Table 9. Energy gap of some solids
Material	$E_g$ (eV)
CsZnErTe3	2.12
CsSnBr2Cl	2.1
cesium hexaiodotellurate	1.5
CsSnI2Br	1.4